Reported measurements

Experiment gives NiCoFeCrPd (Fm-3m, fcc solid solution, 300 K) a unit cell of a = 3.668 Å.